Table 8. Band gap of some solids
Material	E_g (eV)
BaY₂NiO₅	2.3
LuMnO₃	1.1